Ge(BiTe₂)₂ is known to have a bandgap of 0.2 eV.

Ag₆Ge₁₀P₁₂ is a semiconductor with a bandgap of 0.76 eV.